Nb₃Ir is a metallic conductor, and has no forbidden gap.

The conduction band of Ba₂YInTe₅ lies around 1.36 eV above its valence band.

Na₃In₂P₃ ($E_g$ = 1.27 eV) is a semiconductor.

For In₄Se₃, the forbidden gap is 0.65 eV.

U₂Pd₂In is a metal ($E_g$ = 0 eV).

Consider InF₃, which has a forbidden gap of approximately 8.2 eV.